Laboratory data

Bi2Te3 (R-3m, 1.8 K): Orbital moment per Mn atom at 1.8 K in ferromagnetic Mn-doped Bi2Te3 (Mn content not given in the abstract); uncertainty ±0.02 by measurement -> value 0.18 muB per Mn
NaMnBi (P4/nmm, powder): Approximate antiferromagnetically ordered moment per Mn atom (the moment itself, not a change) in quenched NaMnBi with about 14% Bi vacancies (Na0.82MnBi0.86, also Na-deficient). It is the same as in furnace-cooled Na0.92MnBi, with no measured Bi deficiency, so the vacancies leave its size unchanged by measurement -> value 4.5 muB per Mn